For NaSn0.5Fe0.5S2, the gap is around 1.5 eV.

Eg(Ba2SnS5) = 2.38 eV.

What is the gap of BaCu2Ge0.3Sn0.7Se4? It is about 1.57 eV.

Pb0.85Sn0.15Te has a 0.11 eV gap.

With a gap of 2.71 eV, CsSnCl2.7Br0.3 is a semiconductor.

The gap of Co3Sn2S2 is 0 eV, as it is metallic.